The forbidden gap is 2.6 eV for Na2GeSe3, 2.82 eV for Cd0.45Mg0.55Se, 2.46 eV for BaZnGeSe4, 0.32 eV for PbBi2Se4, 0 eV for Rb3Cu8Se6, 2.5 eV for manganese monoselenide, 2.36 eV for Na2ZnGe2Se6, 2.4 eV for CsCdCeSe3, 1.08 eV for Tl2Sn(AsSe3)2 and 0.09 eV for Sb2Se1.5Te1.5.